Ca2FeOsO6
Bandgap: 1.2 eV

samarium oxychloride
Bandgap: 4.74 eV